Laboratory data

Mn3PdN (Pm-3m, powder, 10 K): Spontaneous volume magnetostriction at 10 K: relative volume of the antiferromagnetic state over the paramagnetic thermal expansion extrapolated to the same temperature (positive means magnetic order expands the cell) | experimental | value 3.6 10^-3 (relative volume change)